La0.92Bi1.08S3's band gap is approximately 0.98 eV.

For Bi2Ga4O9, $E_g$ = 2.75 eV.

BiOIO3 exhibits a band gap of approximately 3.2 eV.

The valence and conduction bands of K0.5Bi0.5TiO3 are separated by around 3.01 eV.

The accepted value for the band gap of Bi2Te1.5S1.5 is 0.2 eV.

BaZnBi2 is metallic, so its band gap is 0 eV.

CuBiSeCl2 is a semiconductor with a band gap of around 1.33 eV.

Bismuth sulphide possesses a band gap of 1.3 eV.

RhBi2 has a band gap of 0 eV. It is a metal.

Bismuth(III) iodide possesses a band gap of around 1.7 eV.